GaNb4S8 is a narrow-gap material. Its bandgap is 0.13 eV. What is the bandgap of Nb2PdS5? It has none, as it is a metal.